The bandgap is 2.29 eV for Sr2InO3CuS, 2.35 eV for Rb6Ta4S25, 2.34 eV for KYbSiS4, 2.0 eV for HgIn2S4, 1.65 eV for GeS and 1.87 eV for SnS1.7Se0.3.